Table 6. Gap of some solids
Material	E_g (eV)
Ag₃AuSe₂	0.9
Al₂Ag₂Bi₂S₃Cl₈	2.2
Ag₂SnSe₃	0.81
KAgCdS₂	1.92